ZnGa2GeN4 has a band gap of about 3.02 eV. Another example is RbTaN2, with a band gap of around 2.5 eV. How wide is the band gap in LaHfO2N? It's 3.35 eV. LiMgN possesses a band gap of 3.3 eV. Nb2N is metallic, so its band gap is 0 eV. For Zn2NBr, the band gap is 3.28 eV.